formula & method & unit cell \\
\hline
Nd0.3Gd0.7AlO3 (Pnma, 295 K) & experiment & c = 5.275 Å \\
ErMn6Ge6 (P6/mmm) & experiment & a = 5.221 Å, c = 8.142 Å \\